What is the band gap of Eu2SiO4? It is 2.5 eV.

Another example is SrTaO2N, with a band gap of 2.1 eV.

What is the band gap of C8H22N2O20? It is approximately 4.01 eV.

Pb2WO5 (C2/m) has a wider band gap (3.9 eV) than Ni(HO)2 (3.5 eV).

The band gap of Si3(BiO3)4 is 4.35 eV.